| Compound | Band gap (eV) |
|---|---|
| Tl4SiSe4 | 1.7 |
| TlSbSe2 | 0.82 |
| TlSe | 0.74 |
| TlGaS2 | 2.45 |
| Tl4PbI6 | 2.35 |
| Tl2GeSe3 | 1.7 |
| Tl2Sn(AsSe3)2 | 1.08 |
| TlPb2Br3I2 | 2.53 |
| Tl2Te3 | 0.7 |
| Tl2S5 | 1.5 |